How wide is the band gap in CsYbZnS₃? It's approximately 2.61 eV.

Take the band gap of IrS₂ to be approximately 0.9 eV.